BiOF ($E_g$ = 3.6 eV) is a wide-gap material. The gap of TiOF2 is around 2.97 eV. It takes around 1.85 eV to lift an electron across the gap of EuH2. HgEuGeSe4 is a semiconductor whose gap is around 1.97 eV.